The accepted value for the band gap of potassium calcium niobate (KCa2Nb3O10) is about 3.5 eV.

Nb3As is a metal, with no band gap.

Another example is Pb3Nb2O8, with a band gap of around 2.72 eV.

E_g(copper(II) niobate) = 1.9 eV.